Reported measurements

[measured] NaBH4 (P42/nmc, powder, 189.9 K): Entropy gained per mole of NaBH4 on going from the ordered tetragonal phase to the orientationally disordered cubic phase at 189.9 K (cubic minus tetragonal): value = 1.22 cal/(mol K)
[measured] CaSi2 (R-3m): Approximate entropy of transformation from rhombohedral CaSi2 (R-3m) to tetragonal CaSi2 (alpha-ThSi2 type, I41/amd): S(I41/amd) minus S(R-3m), per mole of CaSi2, from the measured pressure-temperature phase boundary and volume change. Positive means the tetragonal form has the higher entropy: value = 3.2 cal/(mol K)